Silver iodate (AgIO3) (Eg = 3.4 eV) is a wide-gap material. For Sr2WO5, the band gap is 4.0 eV. For silver carbonate (Ag2CO3), Eg = 2.5 eV. Another example is CaFeOS, with a band gap of approximately 1.43 eV. Consider Bi2OS2, which has a band gap of 0.99 eV. For SrSn(PO4)2, the band gap is 3.76 eV.